Table 8. Band gap of some solids
Material	$E_g$ (eV)
Li2BaSnS4	3.07
TlBiP2S6	1.81
beryllium sulfide	5.5
Bi2Te1.584S1.416	0.2
Cu3Cd2In3S8	1.43
Cs2Ga2S5	2.91